[experimental] Pt0.116Rh0.884 (Fm-3m): Vickers hardness = 1.22 GPa
[experimental] Hf4TaC5 (Fm-3m, 98.3% dense, load 98 N): Vickers hardness = 16.2 GPa
[experimental] Y2.985Nd0.015Ga5O12 (Ia-3d): Vickers hardness = 14.7 GPa
[experimental] Ti7.072Nb2.928 (Im-3m, load 1 N): Vickers hardness = 1.44 GPa
[experimental] Nb0.921Mo0.079 (Im-3m, load 9.81 N, 300 K): Vickers hardness = 1.68 GPa
[experimental] Hf0.027Mo0.973 (Im-3m, load 9.81 N, 300 K): Vickers hardness = 2.46 GPa
[experimental] Ni (Fm-3m, polycrystal, load 0.245 N): Vickers hardness = 0.951 GPa
[experimental] TiAg (P4/nmm, polycrystal): Vickers hardness = 1.27 GPa